Task: give the experimental result for CH(NH2)2Pb0.5Sn0.5I3 (Pm-3m, cubic perovskite (alpha), 298 K).
Answer: unit cell a = 6.344 Å

Task: give the experimental result for LaAlSi2 (P-3m1).
Answer: unit cell a = 4.196 Å, c = 11.437 Å, 21.80 Å³ per atom

Q: What unit cell has been measured for LiGaCl3 (Pnma)?
A: a = 15.137 Å, b = 9.73 Å, c = 6.132 Å, 22.58 Å³ per atom.

Task: give the experimental result for In1.036Pd2.236Cu0.728 (I4/mmm).
Answer: unit cell a = 4.112 Å, c = 7.189 Å

Q: What unit cell has been measured for BaPdZn (P63/mmc)?
A: a = 4.497 Å.

Task: give the experimental result for Th2Fe17 (C2/m).
Answer: unit cell 13.90 Å³ per atom

Q: What unit cell has been measured for H9C6S2N (P21/c, 293 K)?
A: 10.36 Å³ per atom.

Q: What unit cell has been measured for Fe2.08Si0.92O4 (Fd-3m)?
A: a = 8.256 Å.

Task: give the experimental result for DyAsRuO (Pmmn, 12 K).
Answer: unit cell a = 4.008 Å, b = 4.02 Å, c = 8.005 Å, 16.12 Å³ per atom

Task: give the experimental result for NdBPt2 (P6222).
Answer: unit cell a = 5.424 Å, c = 7.88 Å, 16.73 Å³ per atom

Task: give the experimental result for SnPS3 (Pc).
Answer: unit cell 22.86 Å³ per atom

Task: give the experimental result for NpSeO5 (P21/m, 296 K).
Answer: unit cell a = 4.25 Å, b = 9.222 Å, c = 5.384 Å

Task: give the experimental result for NaFe(SeO4)2 (C2/m).
Answer: unit cell a = 8.231 Å, b = 5.425 Å, c = 7.176 Å

Q: What unit cell has been measured for Ba0.963Ca0.037Si2 (Pnma, 295 K)?
A: a = 8.874 Å, b = 6.7 Å, c = 11.486 Å.

Task: give the experimental result for La3IrO7 (Cmcm).
Answer: unit cell a = 11.21 Å, b = 7.498 Å, c = 7.611 Å

Q: What unit cell has been measured for LaGa0.84Si1.16 (I41/amd, 120 K)?
A: a = 4.309 Å, c = 14.285 Å.